SmMo₆Se₈ is a metallic conductor, and has no gap. For KSmGeSe₄, the gap is about 2.2 eV. Take the gap of K₃Sm(AsS₄)₂ to be 2.2 eV. The gap is 2.85 eV in SmHfO₂N, against 1.9 eV in Sm₄Se₃O₄. Sm(FeGe)₂ is metallic, so its gap is 0 eV.